Experimental results

As measured, B4C (R-3m) is found to have a unit cell of a = 5.606 Å, c = 12.087 Å.
Mn3Ir0.4Co0.6Si (P213, 295 K) was studied experimentally, and its unit cell equals a = 6.359 Å.
As measured, CsPb0.9K0.1F2.9 (Pm-3m, 298 K) is found to have a unit cell of a = 4.788 Å.
SrFe2Se2O (Pmmn, powder, 10 K) was studied experimentally, and its unit cell equals c = 6.531 Å.
CsNdZnTe3 (Cmcm, 153 K) was studied experimentally, and its unit cell equals a = 4.47 Å, b = 16.665 Å, c = 11.866 Å, 36.83 Å³ per atom.
As measured, CeBPt2 (P6222) is found to have a unit cell of a = 5.49 Å, c = 7.886 Å, 17.15 Å³ per atom.
KAl2P2H5O11 (P212121) was studied experimentally, and its unit cell equals a = 9.192 Å, b = 9.692 Å, c = 9.807 Å, 10.40 Å³ per atom.
As measured, PH8N4Cl (Pbcn) is found to have a unit cell of a = 4.708 Å, b = 16.223 Å, c = 7.563 Å, 10.32 Å³ per atom.
As measured, HfS2 (P-3m1, 290 K) is found to have a unit cell of a = 3.629 Å.
Cs5GeP3 (Pnma) was studied experimentally, and its unit cell equals a = 14.311 Å, b = 5.994 Å, c = 15.618 Å, 37.21 Å³ per atom.
ZrPdGa (Pnma) was studied experimentally, and its unit cell equals a = 6.918 Å, b = 3.719 Å, c = 15.975 Å.
Cu0.55Ag0.4InTe2 (I-42d) was studied experimentally, and its unit cell equals a = 6.268 Å, c = 12.503 Å.
Ti1.9924Sc0.0076O3 (R-3c) was studied experimentally, and its unit cell equals a = 5.159 Å, c = 13.616 Å.
As measured, Si2N2O (Cmc21) is found to have a unit cell of a = 8.843 Å, b = 5.473 Å, c = 4.835 Å.
Li2In2SiS6 (Cc, 296 K) was studied experimentally, and its unit cell equals a = 12.074 Å, b = 7.022 Å, c = 12.08 Å.
NaSbMoO5 (P21/c) was studied experimentally, and its unit cell equals 15.97 Å³ per atom.
As measured, ZnH15C6N2Cl4O (P21/c, 292 K) is found to have a unit cell of 11.13 Å³ per atom.
As measured, ScP2H5O9 (P21/c, 173 K) is found to have a unit cell of 10.12 Å³ per atom.
C2H5O3N (P21, 293 K) was studied experimentally, and its unit cell equals 8.34 Å³ per atom.
As measured, Fe2O3 (R-3c, powder) is found to have a unit cell of a = 5.033 Å, c = 13.735 Å.
As measured, Li0.114Na0.836Ba0.05Nb0.95Ti0.05O3 (Pbcm, orthorhombic perovskite, Pbma setting, 300 K) is found to have a unit cell of a = 5.572 Å, b = 15.589 Å, c = 5.522 Å.
Zn2Mo3O8 (P63mc, powder, hexagonal layered Mo3O8 type) was studied experimentally, and its unit cell equals a = 5.784 Å.
NdB2C2 (P4/mbm) was studied experimentally, and its unit cell equals a = 5.381 Å, c = 3.766 Å, 10.91 Å³ per atom.
CuH3C4IN (P-1, 294 K) was studied experimentally, and its unit cell equals a = 4.311 Å, b = 7.751 Å, c = 9.098 Å.